LiLa₃SnS₇
Band-gap energy: 2.4 eV

SrLaCuS₃
Band-gap energy: 1.86 eV

LaNiSn
Band-gap energy: 0 eV

La₄Re₆O₁₉
Band-gap energy: 0 eV